The band gap is 3.7 eV in MgTiO3, against 3.21 eV in Ti0.995V0.005O2. The band gap in K2La2Ti3O10 amounts to 3.6 eV. Ti2AlN has a band gap of 0 eV. It is a metal. Ti3AlC2 has no band gap: it is a metal. MgTi2(PO5)2 is a wide-gap material with a band gap of 3.37 eV.